Task: give the experimental result for K2In2Sb3 (P21/c).
Answer: unit cell 34.58 Å³ per atom

Task: give the experimental result for InAgS2 (R-3m).
Answer: unit cell a = 3.76 Å, c = 19.364 Å, 19.76 Å³ per atom